Germanium monosulfide (GeS) is known to have a forbidden gap of 1.65 eV. With a forbidden gap of approximately 3.3 eV, zinc germanium dinitride (ZnGeN2) is a wide-gap material. What is the forbidden gap of K4GeP4S12? It is about 3.0 eV. Ca3GeO is characterized by a forbidden gap of about 0.8 eV. Ho(FeGe)2 has a forbidden gap of 0 eV. It is a metal. With a forbidden gap of 2.05 eV, copper cadmium germanium sulfide (Cu2CdGeS4) is a semiconductor. How wide is the forbidden gap in Ca2Ge7O16? It's 5.5 eV. What is the forbidden gap of CeCoGe2? It has none, as it is a metal. How wide is the forbidden gap in magnesium germanide? It's 0.54 eV. Y2AlGe3 has no forbidden gap: it is a metal.